The band gap is 0.88 eV in RbSb, against 0.58 eV in Ga0.877In0.123As0.112Sb0.888.